[lab-measured] AlAu4 (P213): unit cell = a = 6.923 Å, 16.59 Å³ per atom
[lab-measured] LaI3O9 (Cc, 293 K): unit cell = 15.50 Å³ per atom